Laboratory data

| compound | value [Ni vacancies per formula unit], experimental |
|---|---|
| NiTe (P63/mmc): Approximate Ni vacancy fraction x in Ni(1-x)Te at which, with rising x, randomly distributed vacancies (NiAs type) begin to order into alternate Ni layers (CdI2 type), in a second-order-type transition | 0.25 |